Co0.3333TiS2 is a metal, with no band gap.

CeErS3 is a semiconductor with a band gap of about 1.3 eV.

Cu(NCS)2 has a 1.3 eV band gap.

WS2's band gap is approximately 1.35 eV.